B₆Si and Mn₄Si₇ have energy gaps of 0.5 and 0.6 eV, respectively.

BaSi₂ is known to have an energy gap of 1.3 eV.

The energy gap of Na₃Si₁₇ is 0 eV, as it is metallic.

Ni₂Si is a metal, with no energy gap.

La₂Rh₃Si₅ is a metallic conductor, and has no energy gap.